Bi2Te2S possesses a bandgap of approximately 0.22 eV.

MgMo6S8 is a metal, with no bandgap.

It takes about 1.48 eV to lift an electron across the bandgap of Ir6In32S21.

It takes around 2.4 eV to lift an electron across the bandgap of CdTm2S4.

K2BaP2S6 is a wide-gap material. Its bandgap is approximately 4.1 eV.

La3AsS5Br2 has a wider bandgap (2.83 eV) than TaCuS3 (1.24 eV).

The conduction band of ZnTm2S4 lies 3.6 eV above its valence band.

KMo6S8 is a metallic conductor, and has no bandgap.

For Fe2GeS4, Eg = 1.36 eV.